LiH5C2S (P21/c) | lab-measured | unit cell 11.3 Å³ per atom
HoSnPd (Pnma) | lab-measured | unit cell a = 7.1 Å, b = 4.58 Å, c = 7.88 Å, 21.4 Å³ per atom
CuH12C4N2Cl4 (P43212, 100 K) | lab-measured | unit cell a = 7.64 Å, c = 19.16 Å, 12.2 Å³ per atom
Mo5H12C4N2O16 (C2/c, 293 K) | lab-measured | unit cell 10.9 Å³ per atom
Sr2YGaCu2O7 (Ima2) | lab-measured | unit cell a = 22.8 Å, b = 5.4 Å, c = 5.48 Å, 13.0 Å³ per atom
GdCu2Ge2 (I4/mmm) | lab-measured | unit cell a = 4.06 Å, c = 10.23 Å
KYbSiS4 (P21, 298 K) | lab-measured | unit cell 24.1 Å³ per atom
RbTmS2 (R-3m) | lab-measured | unit cell a = 4.02 Å, c = 22.84 Å
YbAl3 (Pm-3m) | lab-measured | unit cell a = 4.2 Å
Ti2GaN (P63/mmc) | lab-measured | unit cell a = 3 Å
Cr0.1Fe1.9O3 (R-3c) | lab-measured | unit cell a = 5.03 Å, c = 13.73 Å
Bi2Se3 (R-3m, powder, rhombohedral tetradymite, hexagonal setting, 300 K) | lab-measured | unit cell a = 4.14 Å, c = 28.63 Å
SrCo1.5Ni0.5As2 (I4/mmm) | lab-measured | unit cell a = 4 Å, c = 11.44 Å
NaNpH2O4 (P212121, 298 K) | lab-measured | unit cell a = 5.89 Å, b = 7.63 Å, c = 8.15 Å, 11.5 Å³ per atom
Zn13Rh (C2/m) | lab-measured | unit cell a = 10.91 Å, b = 7.54 Å, c = 5.13 Å
SrWO4 (I41/a, powder) | lab-measured | unit cell a = 5.41 Å, c = 11.93 Å
KAlSiO4 (P63) | lab-measured | unit cell a = 5.16 Å, c = 8.71 Å, 14.4 Å³ per atom
Mg2.97Mn0.03Sb0.99Bi1Te0.01 (P-3m1) | lab-measured | unit cell a = 4.59 Å, c = 7.29 Å
KHF2 (I4/mcm) | lab-measured | unit cell a = 5.67 Å, c = 6.81 Å, 13.7 Å³ per atom
VP4 (C2/c) | lab-measured | unit cell a = 5.26 Å, b = 11 Å, c = 5.88 Å
SmMgIn (P-62m) | lab-measured | unit cell a = 7.61 Å, c = 4.7 Å, 26.2 Å³ per atom
C23H12F3NO6S4 (P-1, 300 K) | lab-measured | unit cell 12.2 Å³ per atom
H8C2SeS2N4Cl2 (P21/c) | lab-measured | unit cell 13.0 Å³ per atom
YH9C4N2O8 (Pca21, 180 K) | lab-measured | unit cell a = 18.22 Å, b = 6.58 Å, c = 7.58 Å, 9.5 Å³ per atom
NdAl1.13Ge0.88 (I41md, 295 K) | lab-measured | unit cell a = 4.24 Å, c = 14.66 Å
Bi0.25Sb1.75S3 (Pnma) | lab-measured | unit cell a = 11.27 Å, b = 3.86 Å, c = 11.22 Å
MgSnN2 (Fm-3m) | lab-measured | unit cell a = 4.48 Å
PrBS3 (Pna21, 298 K) | lab-measured | unit cell a = 7.56 Å, b = 6.01 Å, c = 8.89 Å, 20.2 Å³ per atom
Sn3N4 (Fd-3m, powder) | lab-measured | unit cell a = 9.04 Å
CuH2C2BrN (P-1, 120 K) | lab-measured | unit cell 13.9 Å³ per atom
CePdAl3 (Cmcm, orthorhombic, 300 K) | lab-measured | unit cell b = 10.4 Å, c = 5.97 Å
Sc5Si3 (P63/mcm) | lab-measured | unit cell a = 7.86 Å, c = 5.81 Å